Experimental results

According to lab measurements, Fe3Mo3N (Fd-3m, powder) has a unit cell of a = 11.078 Å.
According to lab measurements, Zn0.97Al0.03O (P63mc, doped, wurtzite (B4)) has a unit cell of a = 3.247 Å, c = 5.199 Å.
According to lab measurements, NaMn2O4 (Pnma, powder, 200 K) has a unit cell of a = 8.87 Å, b = 2.843 Å, c = 11.227 Å.
In the laboratory, CsMnP (P4/nmm, powder, 295 K) shows a unit cell of c = 8.788 Å.
According to lab measurements, BHO2 (P21/c, 295 K) has a unit cell of c = 7.127 Å.
In the laboratory, Nb3Tl (Pm-3n) shows a unit cell of a = 5.297 Å, 18.58 Å³ per atom.
According to lab measurements, LaAlO3 (R-3c) has a unit cell of a = 5.36 Å, c = 13.086 Å, 10.85 Å³ per atom.
In the laboratory, CoSnF6 (R-3, powder) shows a unit cell of c = 13.93 Å.
In the laboratory, Cs2NaSc0.9876Mn0.0124F6 (Fm-3m) shows a unit cell of a = 8.867 Å.
According to lab measurements, UIrGe (Pnma, orthorhombic TiNiSi-type) has a unit cell of a = 6.871 Å, b = 4.304 Å, c = 7.579 Å.
According to lab measurements, Mn7C3 (Pnma, 298 K) has a unit cell of a = 4.543 Å, b = 6.954 Å, c = 11.973 Å, 9.46 Å³ per atom.
In the laboratory, RuPdSb6 (Im-3) shows a unit cell of a = 9.296 Å.
According to lab measurements, Ir0.32Cr0.68O2 (P42/mnm, 71 nm) has a unit cell of a = 4.42 Å, c = 3 Å.
In the laboratory, Ca(BeP)2 (P-3m1, powder) shows a unit cell of a = 3.76 Å, c = 6.641 Å.
According to lab measurements, BH3Pb7C3O16 (P63mc, 298 K) has a unit cell of a = 10.519 Å, c = 8.9 Å, 14.21 Å³ per atom.
In the laboratory, HoCoSi2 (Cmcm) shows a unit cell of a = 3.932 Å, b = 16.052 Å, c = 3.894 Å, 15.36 Å³ per atom.